Consider FeGa2.724Al0.276, which has a band gap of 0.42 eV. How wide is the band gap in GaF3? It's 9.8 eV. The band gap of ZnGaTe2 (1.2 eV) is narrower than that of Ga0.995B0.005Se (1.96 eV). The conduction band of ZnGa6Pb5S15 lies 2.32 eV above its valence band. CuGa0.75In0.25Se2 is a semiconductor. Its band gap is approximately 1.46 eV. LiGa2Rh has no band gap: it is a metal. The accepted value for the band gap of MgGa2Se4 (I-4) is approximately 2.96 eV. The band gap of UIrGa is 0 eV, as it is metallic. Ga2Se0.3Te2.7 possesses a band gap of 1.15 eV.